The gap of Eu2SiO4 is 2.5 eV. For La3NbO7, the gap is approximately 3.9 eV. TbO2 is a semiconductor. Its gap is 2.0 eV. It takes 4.6 eV to lift an electron across the gap of Ba2YTaO6. Ba3In2O5Cu2S1.5Se0.5 is characterized by a gap of 1.65 eV. With a gap of approximately 3.7 eV, TmVO4 is a wide-gap material.